Experimental results

| compound | value [1e-11 1/Pa], experimental |
|---|---|
| SiC (P63mc, 4-layer polytype, 298 K): Transverse piezoresistance coefficient pi12 of p-type 4H-SiC at 298 K: fractional change of resistance per unit uniaxial (not biaxial) stress perpendicular to c, with current in the basal plane at right angles to the stress; negative means resistance falls under tension (mobility and hole density not separated) | -5.12 |
| SiC (P63mc, 4-layer polytype, 298 K): Longitudinal piezoresistance coefficient pi11 of p-type 4H-SiC at 298 K: fractional change of resistance per unit uniaxial (not biaxial) stress perpendicular to c, with current along the stress, the same for all directions in the basal plane; positive means resistance rises under tension (mobility and hole density not separated) | 6.43 |